| Crystal | Band gap (eV) |
|---|---|
| SbTaO4 | 3.7 |
| KHgSbSe3 | 1.85 |
| Sm4GaSbS9 | 2.23 |
| Ca(ZnSb)2 | 0.26 |
| Ba2GdSbO6 | 4.46 |
| Sb2Zr3 | 0 |